According to lab measurements, La2Ni7 (P63/mmc, hexagonal Ce2Ni7 type, for Ni) has an ordered moment of 0.12 μB.
In the laboratory, Fe3P (I-4, for Fe) shows an ordered moment of 2.1 μB.